The conduction band of Lu0.5Nd0.5VO4 lies about 3.65 eV above its valence band.

How wide is the band gap in NdZnAsO? It's about 1.9 eV.